Energy gap
- UAs: 0 eV
- U3F12(H2O): 3.8 eV
- UCoAl: 0 eV
- UPt4Ir: 0 eV
- U2Pt2In: 0 eV
- UPS: 0 eV
- U: 0 eV
- UMn2Ge2: 0 eV
- U3Si: 0 eV
- UPt4Au: 0 eV